Energy gap
- ZnGeP₂: 2.2 eV
- Ag₂BaGeS₄: 2.12 eV
- ScGe₂: 0 eV
- UCo₂Ge₂: 0 eV
- Ge₈Sb₂Te₁₁: 0.58 eV
- Sr1.3Pb0.7GeSe4: 1.65 eV